How wide is the bandgap in Ca₂BN₂Cl? It's 3.99 eV. Li₃CaMnN₃ is characterized by a bandgap of about 1.19 eV. CaFeSeO (Pnma) and Ca0.98Mg0.02TiO3 have bandgaps of 1.83 and 3.44 eV, respectively.